tricalcium tungstate (Ca3WO6)
Energy gap: 3.6 eV

TaAgSe2O7
Energy gap: 3.55 eV